HfNi₂Al is metallic, so its band gap is 0 eV.

The band gap of NiHf₂ is 0 eV, as it is metallic.

The band gap in KHfCuS₃ amounts to 1.7 eV.

E_g(Ba2Hf0.96Zr1.04S6) = 1.92 eV.